The band gap is 2.89 eV for NaInS1.5Se0.5 and 0 eV for La₃In.